Table 3. Bandgap of some solids
Material	$E_g$ (eV)
PtSn	0
CePt5	0
LaPt3Si	0
platinum(IV) sulfide	0.95
platinum digermanide	0
LaPt5	0
ThPt2	0
Pt2SnU2	0
PtFe	0
PtGa2	0